DyMo6S8 is metallic, so its band gap is 0 eV.

The valence and conduction bands of Ce6Si4S17 are separated by around 2.56 eV.

For Tl3AsS4, Eg = 1.8 eV.

The band gap in Lu2SO2 amounts to 4.48 eV.